For lithium metaborate (LiBO2), E_g = 7.56 eV.

Lithium orthovanadate (Li3VO4) has a 3.87 eV bandgap.

With a bandgap of 1.6 eV, Tl2Mn2O7 is a semiconductor.

Manganese orthotellurate possesses a bandgap of around 2.6 eV.

What is the bandgap of Cd2BiVO6? It is 2.78 eV.

Another example is sodium β-alumina (NaAl11O17), with a bandgap of 6.0 eV.